NdTe₂
Bandgap: 0.48 eV

Cd0.2995Hg0.7005Te
Bandgap: 0.23 eV